Band-gap energy
- TmSbPd: 0.09 eV
- TmNi2B2C: 0 eV
- TmIn3: 0 eV
- CeTmS3: 1.3 eV
- UGa5Ni: 0 eV
- UTeO: 0 eV